| Crystal | Band gap (eV) |
|---|---|
| Mg0.375Mn0.625GeN2 | 2.7 |
| Mg2Ge0.8Si0.2 | 0.71 |
| magnesium bromide | 8.2 |
| Cu2MgSiS4 | 3.2 |
| InMg3 | 0 |
| Mg(ScSe2)2 | 2.3 |
| SrMg3SiN4 | 3.9 |
| Na4MgSi2Se6 | 2.85 |
| magnesium silicon diphosphide (MgSiP2) | 2.03 |
| Hg3Mg5 | 0 |